Measured properties

compound, source, unit cell
"TbH2ClO2 (P21/m, 140 K)", measured, 11.88 Å³ per atom
"K2Ni2(SO4)3 (P213, cubic langbeinite, 301 K)", measured, a = 9.836 Å
Co2SnO4 (Fd-3m), measured, a = 8.66 Å
"YbNiSn (Pnma, polycrystal)", measured, c = 7.616 Å
"CeErS3 (Pnma, 193 K)", measured, "a = 16.489 Å, b = 3.97 Å, c = 21.127 Å"
"C6H9O2N3 (P21, 5 K)", measured, 8.80 Å³ per atom
"Nb (Im-3m, body-centred cubic)", measured, a = 3.298 Å
"CdH6C3O6 (R-3, 298 K)", measured, "a = 17.035 Å, c = 12.393 Å, 10.82 Å³ per atom"
"Sr2CuO2I2 (I4/mmm, powder)", measured, a = 4.03 Å
"H16C5S2N2O4 (P21/c, 293 K)", measured, 8.89 Å³ per atom
ErAuSn (F-43m), measured, a = 6.605 Å
CaAl2O4 (P21/c), measured, b = 8.099 Å